The band gap of Cs2SnGeBr6 (1.9 eV) is narrower than that of Sn(IO3)4 (3.96 eV).